Laboratory data

CuBiSeO (P4/nmm, powder): Pressure coefficient of the frequency of the lowest Eg Raman mode of BiCuSeO (M1, 59.7 cm-1 at ambient pressure); positive means the mode stiffens under compression by measurement -> value 0.56 cm-1/GPa
HfS2 (P-3m1, 1T octahedral, 300 K): Eg, linear coefficient below the first transition by measurement -> value 2.14 cm-1/GPa
ZnO (P63mc, wurtzite, 300 K): E1(TO), linear coefficient up to 5.5 GPa by measurement -> value 5.03 cm-1/GPa
C4H10N2O4 (P212121): Rise in wavenumber per GPa of hydrostatic pressure of the 1645 cm-1 Raman mode (assigned to C=O stretching) of L-asparagine monohydrate (linear fit below 2.1 GPa, a range that spans transitions reported at about 0.1, 0.6 and 1.3 GPa; positive = stiffening) by measurement -> value 3.1 cm-1/GPa
Y2O3 (C2/m, nanostructure, 295 K): Linear pressure coefficient dω/dP of the Raman mode of monoclinic B-type Y2O3 at 470.7 cm-1 (zero pressure; tentatively Ag(11)); positive means the mode stiffens under hydrostatic compression by measurement -> value 3.24 cm-1/GPa
Li0.9Mg0.05NbO3 (R3c, doped, ferroelectric): E(TO8), uniaxial compression along z, X(YZ)X geometry; positive = hardening under compression by measurement -> value 3.38 cm-1/GPa
C10H8 (P21/c, 295 K): Pressure coefficient dν/dP of the intermolecular Raman mode at 74 cm-1 (ambient); positive = stiffens under hydrostatic pressure; the shift becomes sublinear at higher pressure by measurement -> value 29.9 cm-1/GPa
C (Fd-3m): Initial slope a1 of the zone-centre optical phonon frequency with hydrostatic pressure, in the fit w = w0 + a1 P + a2 P^2 up to 140 GPa (a2 = -0.00365 cm-1/GPa^2); positive means the frequency rises under compression by measurement -> value 2.83 cm-1/GPa
TbCrO3 (Pnma, powder, orthorhombic perovskite, 300 K): Ag(4) octahedral rotation mode by measurement -> value 2.04 cm-1/GPa
MgGeO3 (R-3, powder): Linear pressure slope of the highest Raman mode of ilmenite-type MgGeO3, the Ag Ge-O stretch at 719 cm-1, at room temperature in runs up to 22.4 GPa (positive: frequency rises with pressure) by measurement -> value 3.909 cm-1/GPa
GaN (P63mc): Hydrostatic pressure coefficient of the zone-centre A1(LO) phonon frequency of wurtzite GaN (positive: stiffens under compression) by measurement -> value 3.2 cm-1/GPa
Sb2S3 (Pnma, powder, 295 K): Slope of the 275 cm-1 Raman mode's frequency (tentatively B2g) under hydrostatic pressure (not uniaxial stress), from a fit of high-pressure data extrapolated to zero pressure; negative means softening on compression by measurement -> value -0.6 cm-1/GPa